| Crystal | Band gap (eV) |
|---|---|
| NaSnAs | 0.65 |
| cadmium diarsenide (CdAs2) | 1.0 |